Laboratory data

| formula | value [mol% ZnS], measured |
|---|---|
| PbS (Fm-3m, 1273 K): Equilibrium solubility limit of ZnS in solid rock-salt PbS at 1000 °C (Zn replacing Pb), in mol% ZnS; a low limit means that dissolving ZnS costs energy | 1.5 |